Table 1. Band-gap energy of some solids
Material	E_g (eV)
CuAlCl₄	4.39
CsCu₂Br₃	3.89